What is the bandgap of LaBrC? It has none, as it is a metal. LaNi has a bandgap of 0 eV. It is a metal. The bandgap in LaTiO3 amounts to approximately 0.2 eV. LaMgZn2 is metallic, so its bandgap is 0 eV. LaF3 ($E_g$ = 9.7 eV) is an insulator. For Ir3La7, the bandgap is zero. What is the bandgap of LaB4? It has none, as it is a metal. LaMg has a bandgap of 0 eV. It is a metal. LaSb is a metal ($E_g$ = 0 eV). Consider LaVO4, which has a bandgap of 3.5 eV.